The forbidden gap of Co₉S₈ is 0 eV, as it is metallic. LaCo₂P₂ is metallic, so its forbidden gap is 0 eV. PdCoO₂ is a metal ($E_g$ = 0 eV). TbCo₉Si₄ is a metallic conductor, and has no forbidden gap. For UCoSn, the forbidden gap is zero. ThGa₄Co has no forbidden gap: it is a metal.